Measured properties

compound & method & Curie-Weiss temperature [K] \\
\hline
Na2IrO3 (C2/m, from the magnetic susceptibility) & experiment & -125 \\
Cr2Te3 (P-31c, along c, from the magnetic susceptibility, on a single crystal) & experiment & 194 \\
EuCd2Sb2 (P-3m1, along c, from the magnetic susceptibility, on a single crystal) & experiment & 3.5 \\
CeRh2Si2 (I4/mmm, from the magnetic susceptibility, on a polycrystal) & experiment & -61 \\
GdRh2Si2 (I4/mmm, give or take 5, from the magnetic susceptibility, on a single crystal, for Gd) & experiment & 8 \\
VCl3 (R-3) & experiment & -30 \\
Ba2CaOsO6 (Fm-3m, from a fit above 100 K, by magnetic susceptibility, on a polycrystal) & experiment & -156 \\
ErAgGe (P-62m, in the basal plane, from the magnetic susceptibility, on a single crystal) & experiment & -3.6 \\
GdInMg (P-62m, from a Curie–Weiss fit) & experiment & -130 \\
Ba2MgReO6 (Fm-3m) & experiment & -14 \\
Gd2O3 (Ia-3) & experiment & -17 \\
Ba2LiOsO6 (Fm-3m, from the high-temperature magnetic susceptibility, on a polycrystal) & experiment & -56 \\
UBe13 (Fm-3c, fitted above 120 K, from the magnetic susceptibility, on a single crystal) & experiment & -112 \\
CuO6OsSr2 (I4/m, from a Curie–Weiss fit) & experiment & -40 \\
TbRh3B (Pm-3m, from the magnetic susceptibility, on a polycrystal, for Tb) & experiment & 5 \\
Y2Mn2O7 (Fd-3m, from the magnetic susceptibility) & experiment & 41 \\